Task: give the experimental result for CdSe (P63mc, polycrystal, 295 K).
Answer: Poisson's ratio 0.38

Q: What Poisson's ratio has been measured for Y3Fe5O12 (Ia-3d)?
A: 0.29.

Q: What Poisson's ratio has been measured for Mn1.071Ag0.02Zn0.009Te (P63/mmc)?
A: 0.31.

Q: What Poisson's ratio has been measured for SiO2 (P3221)?
A: 0.084.

Q: What Poisson's ratio has been measured for Sc (P63/mmc)?
A: 0.268.

Task: give the experimental result for PbS (Fm-3m, 295 K).
Answer: Poisson's ratio 0.27

Q: What Poisson's ratio has been measured for Ti4ZrC4N (Fm-3m)?
A: 0.19.

Q: What Poisson's ratio has been measured for GeTe (R3m, ceramic, rhombohedral, 300 K)?
A: 0.25.